Laboratory data

As measured, MoWC2 (P-6m2) is found to have a Vickers hardness of 15.3 GPa.

NbN (Fm-3m) was studied experimentally, and its Vickers hardness equals 13.3 GPa.

As measured, WC (P-6m2) is found to have a Vickers hardness of 30 GPa.

OsB (P-6m2) was studied experimentally, and its Vickers hardness equals 14.4 GPa.

Nb0.9918Mo0.0082 (Im-3m, load 9.81 N, 300 K) was studied experimentally, and its Vickers hardness equals 0.863 GPa.

As measured, HfZrWC3 (Fm-3m, 96.7% dense, load 9.8 N) is found to have a Vickers hardness of 20.7 GPa.

As measured, WAlB (Cmcm) is found to have a Vickers hardness of 19.3 GPa.

As measured, MoB2 (R-3m) is found to have a Vickers hardness of 22 GPa.

As measured, Pb0.01Bi0.29Sb1.7Te3 (R-3m, 99.87% dense, load 49.03 N) is found to have a Vickers hardness of 0.78 GPa.

As measured, Mn3O4 (I41/amd, load 0.98 N) is found to have a Vickers hardness of 5.45 GPa.

As measured, Cu3BiS3 (P212121, load 0.98 N) is found to have a Vickers hardness of 1.81 GPa.

Ti0.988Pt1.012 (Pmma, load 98.07 N) was studied experimentally, and its Vickers hardness equals 2.47 GPa.